K2SrTa2O7
Band-gap energy: 3.8 eV

copper tantalum nitride
Band-gap energy: 1.5 eV